Task: give the experimental result for CsGeCl3 (R3m, powder).
Answer: highest zone-centre phonon 237 cm⁻¹

Q: What highest zone-centre phonon has been measured for CaZrF6 (Fm-3m, powder, 295 K)?
A: 637 cm⁻¹.

Task: give the experimental result for C (P63/mmc, polycrystal).
Answer: highest zone-centre phonon 1338 cm⁻¹

Q: What highest zone-centre phonon has been measured for C2H3N (P21/c, 81 K)?
A: 3000 cm⁻¹.